Table 7. Gap of some solids
Material	$E_g$ (eV)
YCrB4	0.2
Y6Ge2.5S14	1.71
Cs2NaY0.997Ce0.003Br6	6.16
MgY2S4	2.38
yttrium niobate (YNbO4)	4.4
YIG	2.8
YIr2Si2	0
lithium yttrium tetrafluoride	10.3
yttrium orthotantalate (YTaO4)	5.1
Cs2NaYI6	3.65